Wolfram is a metallic conductor, and has no bandgap.

CuBi(WO₄)₂ (Eg = 1.8 eV) is a semiconductor.